Table 2. Band gap of some solids
Material	E_g (eV)
Ag7PbP3S12	2.09
Pb3.0SBr2.6I1.5	2.33